The forbidden gap in CuLa3GeS7 amounts to about 2.57 eV. For La2Sb, the forbidden gap is zero. The valence and conduction bands of LaTmS3 are separated by 1.6 eV. LaZnPO has a 1.5 eV forbidden gap.